Laboratory data

compound & method & Young's modulus [GPa] \\
\hline
NbC0.964 (Fm-3m, 296 K) & experiment & 488.4 \\
Si (Fd-3m, roughly) & experiment & 160 \\